Thallium indium disulfide (Eg = 2.2 eV) is a semiconductor. Take the forbidden gap of thallium antimony disulfide to be approximately 1.56 eV. ScTlS2's forbidden gap is 1.51 eV. For TlV6S8, the forbidden gap is zero.